Ba1.724H2.447Cl is a wide-gap material with a band gap of around 3.1 eV. Ba2PbO4 is characterized by a band gap of approximately 1.7 eV. The band gap in Ba2ZnS3 amounts to 3.18 eV. LiBa2InS4 is a wide-gap material. Its band gap is 3.05 eV.